The valence and conduction bands of Cd0.45Mg0.55Se are separated by about 2.82 eV. The accepted value for the band gap of CdGa4Sb4Te is around 0.8 eV.